| Crystal | Bandgap (eV) |
|---|---|
| CsLiMoO₄ | 4.2 |
| Y₂Ta₂O₅N₂ | 2.2 |